The gap of Mn15Si26 is approximately 0.7 eV.

YAl2Si2 is a metallic conductor, and has no gap.

La5Si3 is a metal (E_g = 0 eV).

W5Si3 is a metal (E_g = 0 eV).

ScSi is a metal (E_g = 0 eV).

CeSi2 is a metal, with no gap.